Table 2. Band gap of some solids
Material	$E_g$ (eV)
BaRu2As2	0
BaYSi4N7	4.9